Q: What unit cell has been measured for UNiGa (P-62m)?
A: c = 4.022 Å.

Task: give the experimental result for EuPt2 (Fd-3m).
Answer: unit cell a = 7.731 Å, 19.25 Å³ per atom